The band gap of SrGeO₃ (Pm-3m) (2.7 eV) is narrower than that of Sr₂Sb₂O₇ (4.0 eV).

Consider SrCdGeS₄, which has a band gap of 2.6 eV.

The band gap in MgSrSnSe₄ amounts to around 1.8 eV.

Sr₂Co(BO₃)₂ possesses a band gap of 3.5 eV.

The accepted value for the band gap of SrBiClO₂ is 3.5 eV.